Another example is K2PdC2, with a band gap of 2.55 eV. The band gap of B2Ir3La is 0 eV, as it is metallic. For GeIrZr, the band gap is zero. For iridium diarsenide, the band gap is 1.0 eV. Ti3Ir is a metal ($E_g$ = 0 eV). Calcium iridate (CaIrO3) has a band gap of 0.34 eV. The band gap of Ir3Si5 is 1.2 eV. The band gap in Ir6In32S21 amounts to approximately 1.48 eV. SrIr2 is a metallic conductor, and has no band gap. Iridium(IV) selenide (IrSe2) ($E_g$ = 1.0 eV) is a semiconductor.